Reported measurements

composition	melting point (lab-measured) [K]
K0.34Cs0.66Cl (Fm-3m)	889
Nb (Im-3m)	2740
LiNO3 (R-3c)	526
HgCl2 (Pnma)	549
C4H6O2 (P21/c)	287
KBH4 (Fm-3m, powder)	898
C2H8N2 (P21/c)	284.3
Y (Im-3m)	1803
KVO3 (Pbcm)	790
TiRu (Pm-3m)	2403
La3S4 (I-43d)	2383
KTcO4 (I41/a)	813
ErS (Fm-3m)	2453
NdMg (Pm-3m)	1073
PI3 (P63)	334
EuF2 (Fm-3m)	1689
Sr (Im-3m)	1045
Li7Pb2 (P-3m1)	999
KMgF3 (Pm-3m)	1343
Cs2S2 (Immm)	733
Ge (Fd-3m)	1211
SO2 (Aea2, at the triple point)	198
La5Ge3 (P63/mcm)	1748
ScF3 (Pm-3m)	1822